Laboratory data

Task: give the experimental result for NiAs2 (Pa-3).
Answer: unit cell a = 5.77 Å

Q: What unit cell has been measured for LaRh3B2 (P6/mmm, hexagonal kagome-layered structure)?
A: a = 5.483 Å, c = 3.142 Å.

Task: give the experimental result for Gd6Ru2In (Immm).
Answer: unit cell a = 9.435 Å, b = 9.604 Å, c = 10.42 Å

Task: give the experimental result for C30H18 (C2/c, 296 K).
Answer: unit cell a = 22.866 Å, b = 5.357 Å, c = 16.93 Å

Task: give the experimental result for NaInI4 (P21/c).
Answer: unit cell 42.34 Å³ per atom

Task: give the experimental result for Nd2Zn5Pb (Cmcm, 200 K).
Answer: unit cell a = 4.459 Å, b = 16.622 Å, c = 9.119 Å, 21.12 Å³ per atom

Task: give the experimental result for Na6Mo10O33 (P-1).
Answer: unit cell 13.54 Å³ per atom

Task: give the experimental result for Ag2HgI4 (I-4, powder).
Answer: unit cell a = 6.29 Å, c = 12.55 Å

Q: What unit cell has been measured for TlCd(NO2)3 (R3, powder, 295 K)?
A: a = 7.622 Å.

Task: give the experimental result for ZrNbP (Pnma, powder).
Answer: unit cell a = 6.89 Å, b = 3.573 Å, c = 8.358 Å

Task: give the experimental result for BaTiSi2O7 (P-1, 295 K).
Answer: unit cell 13.37 Å³ per atom

Task: give the experimental result for Rh2Se9Cl6 (I41/a, 297 K).
Answer: unit cell a = 12.204 Å, c = 23.712 Å, 25.97 Å³ per atom

Task: give the experimental result for H4C3NO (P21/c, 173 K).
Answer: unit cell 8.64 Å³ per atom

Q: What unit cell has been measured for H3C6Br3N2 (Pca21, 173 K)?
A: a = 7.801 Å, b = 7.111 Å, c = 15.64 Å, 15.49 Å³ per atom.

Q: What unit cell has been measured for RbPdF3 (Pm-3m)?
A: a = 4.298 Å.

Q: What unit cell has been measured for ScSi7Ir3 (R-3c)?
A: a = 7.501 Å, c = 19.909 Å, 14.70 Å³ per atom.

Q: What unit cell has been measured for Na3NiPCO7 (P21/m, powder)?
A: a = 8.83 Å, b = 6.59 Å, c = 5.13 Å.

Q: What unit cell has been measured for ThMn12 (I4/mmm)?
A: a = 8.74 Å, c = 4.95 Å.

Task: give the experimental result for Ba0.8Sr0.2MoO4 (I41/a).
Answer: unit cell a = 5.52 Å

Task: give the experimental result for LiCr0.3Mn1.7O4 (Fd-3m).
Answer: unit cell a = 8.217 Å

Q: What unit cell has been measured for InPd2.036Cu0.964 (I4/mmm)?
A: a = 4.093 Å, c = 7.209 Å.

Task: give the experimental result for PaO2 (Fm-3m).
Answer: unit cell a = 5.505 Å, 13.90 Å³ per atom

Q: What unit cell has been measured for C18H12 (C2/c)?
A: b = 6.196 Å.

Task: give the experimental result for B2O3 (Cmc21, powder).
Answer: unit cell b = 4.611 Å